Table 9. Bandgap of some solids
Material	E_g (eV)
Cs₂ZnGe₃S₈	3.32
Zn₂Mo₃O₈	1.9
Zn0.9Ga0.1N0.1O0.9	2.82
ZnBi₂O₆	1.8
ZnSe0.91Te0.09	2.42
Cd0.9482Zn0.0518Te	1.54